CaGaSi
Band-gap energy: 0 eV

Nb5GaSn2
Band-gap energy: 0 eV

AgGaSnSe4
Band-gap energy: 1.7 eV

Cu2Ga2.4ZnS5.6
Band-gap energy: 2.3 eV

Ga4Fe3
Band-gap energy: 0 eV

Zn0.12Mn0.88Ga2Se4
Band-gap energy: 2.65 eV